Values from experiment

CuBiSCl2 (Cmcm, ceramic, orthorhombic Cmcm, 300 K) was studied experimentally, and its mean speed of sound equals 1.633 km/s. YbMg2Bi2 (P-3m1, polycrystal, 95% dense, 295 K) was studied experimentally, and its mean speed of sound equals 1.995 km/s. As measured, Al2SiO5 (Pnma) is found to have a mean speed of sound of 5.927 km/s. As measured, NaAlSi2O6 (C2/c) is found to have a mean speed of sound of 5.578 km/s. Cu0.8Ag0.2InTe2 (I-42d, 295 K) was studied experimentally, and its mean speed of sound equals 1.995 km/s. SnTe (Fm-3m, polycrystal, 295 K) was studied experimentally, and its mean speed of sound equals 2.066 km/s. As measured, Zn (P63/mmc) is found to have a mean speed of sound of 2.708 km/s. Sb2Te3 (R-3m, powder, 20 K) was studied experimentally, and its mean speed of sound equals 1.85 km/s. CaB2Si2O8 (Pnma) was studied experimentally, and its mean speed of sound equals 5.307 km/s. Pb0.8Sn0.2Se0.8Te0.2 (Fm-3m) was studied experimentally, and its mean speed of sound equals 1.956 km/s. As measured, Fe0.91Ni0.09 (Im-3m, 300 K) is found to have a mean speed of sound of 3.27 km/s. As measured, Ti (P63/mmc, polycrystal, 298 K) is found to have a mean speed of sound of 3.539 km/s. Cu (Fm-3m) was studied experimentally, and its mean speed of sound equals 2.612 km/s. As measured, Mn2SiO4 (Pnma) is found to have a mean speed of sound of 4.05 km/s. As measured, Ag8SnSe6 (Pmn21, polycrystal, 295 K) is found to have a mean speed of sound of 1.533 km/s. Cu2Ga0.07Ge0.93Se3 (Imm2, 295 K) was studied experimentally, and its mean speed of sound equals 2.16 km/s.